Li2MnO3's band gap is 2.17 eV.

The conduction band of Cu2MnGeS4 lies approximately 2.21 eV above its valence band.

It takes approximately 2.1 eV to lift an electron across the band gap of MnCdTe2.

The valence and conduction bands of Mn4Ta2O9 are separated by around 3.5 eV.

What is the band gap of MnNb3S6? It has none, as it is a metal.

Manganese gallium sulfide is a wide-gap material. Its band gap is around 3.47 eV.

PdMn is a metal (Eg = 0 eV).

For Mn5Ge3, the band gap is zero.

The band gap in manganese germanium nitride (MnGeN2) amounts to about 2.5 eV.

What is the band gap of Co2MnGa? It has none, as it is a metal.